The forbidden gap of HgI is 2.37 eV.

It takes 4.4 eV to lift an electron across the forbidden gap of HgCl₂.

What is the forbidden gap of Hg₂Mg? It has none, as it is a metal.

Consider BaHgSnS₄, which has a forbidden gap of approximately 2.77 eV.

Take the forbidden gap of Cu₂HgSnSe₄ to be approximately 0.17 eV.

It takes 1.85 eV to lift an electron across the forbidden gap of KHgSbSe₃.